Measured properties

composition, source, Néel temperature [K]
"MnNiGe (Pnma, of the Mn moments, for Mn)", measured, 346
"GdCu4Al8 (I4/mmm, on a single crystal)", measured, 35